Values from experiment

[experimental] LiNbO3 (R3c): Wavelength at the maximum of the sub-gap absorption band of Cu2+ in LiNbO3, assigned to the d-d transition 2Eg to 2T2g within the ion, with up to about 3.5e19 Cu2+ per cm3; an optical transition, not the band gap: value = 1000 nm
[experimental] KCl (Fm-3m, 295 K): Peak wavelength of the lowest optical absorption band that dilute Cu+ on the K site adds inside the gap of KCl (3d10 to 3d9 4s transition of the impurity, not the host band edge); room temperature, crystals grown from melts with 0.01-1 mol% CuCl: value = 260 nm
[experimental] Ga2O3 (R-3c, powder): Wavelength of the red Cr3+ R-line emission (2E to 4A2, a transition within the dopant's d shell, not a band gap) in corundum Ga2O3 with 1.0% of Ga replaced by Cr, as monitored for the excitation spectrum at ambient pressure: value = 697.5 nm
[experimental] Be (P63/mmc, 1543 K): Cubic lattice constant of bcc (beta) beryllium at 1543 K, just after it transforms from hcp at ambient pressure: value = 0.25515 nm
[experimental] CaF2 (Fm-3m): Wavelength of the shorter-wavelength of the two main absorption bands that dilute Pb on Ca sites introduces inside the band gap of CaF2 (an impurity absorption band, tentatively assigned to lead centres, not the host's edge; Pb amount not stated): value = 155 nm
[experimental] PbS (Fm-3m, film): Critical layer thickness in (001) PbSe/PbS superlattices: thinner layers are coherently strained to one shared in-plane lattice constant, while thicker layers relax by forming misfit dislocations (lattice misfit 3.1%): value = 8 nm
[experimental] Ce2BiO2 (I4/mmm, film): Out-of-plane lattice constant c of a Ce2BiO2 film compressed biaxially by about 1.2% in the (001) plane (a = 0.399 nm); unstrained bulk has a = 0.40369 nm and c = 1.3746 nm: value = 1.4 nm
[experimental] C (R-3m, powder, along c): Interlayer spacing d002 of graphite with 0.92 at.% substitutional boron (ideal pure graphite 0.3354 nm; the less well graphitised undoped control 0.33647 nm): value = 0.33546 nm